Hg₃AsSe₄I
Gap: 2.13 eV

AsPd₂
Gap: 0 eV